Table 8. Gap of some solids
Material	E_g (eV)
CsIn0.33W1.67O6	3.5
Tl2In2SeS3	2.19